Table 2. Band gap of some solids
Material	Eg (eV)
KSnAsS₅	2.11
KP₁₅	1.8
K₂PtI₆	1.36
KBi₃S₅	1.26
K₂Ag₂SnSe₄	1.8
KCu₄S₃	0